Sr₂MoO₄ is metallic, so its bandgap is 0 eV.

The conduction band of Fe₁₀Ti₁₀O₃₅ lies around 2.5 eV above its valence band.

With a bandgap of 3.8 eV, Ba₅Nb₄O₁₅ is a wide-gap material.

EuV₂BiO₈ is characterized by a bandgap of 2.64 eV.

Consider bismuth cobaltite, which has a bandgap of around 1.7 eV.

Another example is Bi₂OS₂, with a bandgap of approximately 0.99 eV.